RbEr2AsS7
Energy gap: 2.42 eV

CdAlInS4
Energy gap: 3.2 eV

Sr2FeGe2S6O
Energy gap: 2.24 eV

LiInS2
Energy gap: 3.57 eV

Li4P2S6
Energy gap: 3.74 eV

NaIn5S8
Energy gap: 2.4 eV